ZnFe₄CoO₈
Bandgap: 1.31 eV

BaZr0.84Fe0.16O3
Bandgap: 3.0 eV

CeFe₂Ge₂
Bandgap: 0 eV

TlFeSe₂
Bandgap: 0.68 eV

GdFe₂BiO₆
Bandgap: 1.8 eV

PrFe₄As₁₂
Bandgap: 0 eV

iron oxychloride
Bandgap: 1.9 eV

Lu₂Fe₃Si₅
Bandgap: 0 eV

iron diphosphide (FeP₂)
Bandgap: 0.37 eV

FeGa2.634Al0.366
Bandgap: 0.4 eV